| compound | value [at.% Al], measured |
|---|---|
| Hf5Ge3 (P63/mcm, polycrystal): Solubility limit of Al substituting for Ge in Mn5Si3-type Hf5Ge3 at 600 C, as a percentage of all atoms (about Hf5Ge2.6Al0.4) | 5 |
| SiNi2 (Pnma, polycrystal): Solid solubility limit of Al in orthorhombic δ-Ni2Si after 300 h at 1000 °C, as a share of all atoms (±0.5 at.%). Rietveld refinement shows the Al replaces mainly Si rather than Ni, possibly with Ni vacancies, and the cell volume grows with Al content | 20.9 |